SrPd3O4's energy gap is 0.22 eV. Eg(barium nickel tungstate) = 3.2 eV.